The conduction band of Cs2In2Cl6 lies 3.0 eV above its valence band.

The valence and conduction bands of Cs2AgF4 are separated by 2.2 eV.

For CsHgNCl2O3, Eg = 3.1 eV.

Consider Cs2NaLa0.995Ce0.005Br6, which has a band gap of 5.95 eV.

Cs2HgSe2 has a band gap of approximately 2.9 eV.

For cesium hexachlorostannate, Eg = 3.9 eV.